UIrSi₃ has a band gap of 0 eV. It is a metal.

BaYSi₄N₇ is a wide-gap material. Its band gap is 4.9 eV.

For Zn₂SiO₄, the band gap is 5.4 eV.

Cu₂ZnSiS₄ is a wide-gap material. Its band gap is 3.04 eV.